EuGePt is metallic, so its bandgap is 0 eV.

K2EuGeSe5 is a semiconductor. Its bandgap is 1.84 eV.